Task: give the experimental result for LaFeAsO (P4/nmm).
Answer: unit cell c = 8.758 Å